Some typical values of the band gap are 0 eV for CuRh2S4, 0 eV for Ge3Rh5, 0 eV for ZrRhSi and 0 eV for Ce2Rh3Si5.